The accepted value for the forbidden gap of cesium europium bromide is 2.9 eV.

For Ba0.999Eu0.001ClI, the forbidden gap is approximately 6.26 eV.

With a forbidden gap of approximately 2.64 eV, EuC4O4 is a semiconductor.

For Eu2CuO4, Eg = 1.7 eV.

How wide is the forbidden gap in EuCu3Fe4O12? It's 0.12 eV.

EuRu4Sb12 has no forbidden gap: it is a metal.

EuNi2P2 is metallic, so its forbidden gap is 0 eV.

The accepted value for the forbidden gap of Eu4O4Se3 is 1.26 eV.

Consider Lu2EuSe4, which has a forbidden gap of 1.7 eV.

Europium sulfide possesses a forbidden gap of about 1.65 eV.